The conduction band of Na₂ZnSe₂ lies around 2.9 eV above its valence band. The valence and conduction bands of Na0.5Bi2.5Nb2O9 are separated by 3.46 eV.